The band gap is 3.9 eV for K2ZnS2 and 0 eV for Ru2YZn20.